CsCdSmSe3 is a semiconductor. Its bandgap is approximately 2.47 eV.

Another example is Na6ZnSe4, with a bandgap of 3.0 eV.

La2Co2Se2O3 is a semiconductor with a bandgap of 1.4 eV.

Take the bandgap of Cs6Sn2Se4(PSe5)2 to be 2.09 eV.

SrZnSnSe4 is known to have a bandgap of 2.14 eV.

SnSe0.7Te0.3 exhibits a bandgap of 0.64 eV.